CsZnGdTe3 has a band gap of 2.12 eV. Tellurium(IV) oxide (TeO2) is a wide-gap material. Its band gap is 3.8 eV. The band gap of Cd0.9Be0.1Te is about 1.72 eV. Zn3Pb3TeP2O14 is characterized by a band gap of approximately 4.9 eV. CuTeI has a 1.4 eV band gap. How wide is the band gap in PbSe0.5Te0.5? It's 0.3 eV.